Laboratory data

composition	unit cell (experimental)
BN (P63/mmc)	a = 2.504 Å, c = 6.661 Å, 9.04 Å³ per atom
AlH2Pb3OF9 (P-1)	13.00 Å³ per atom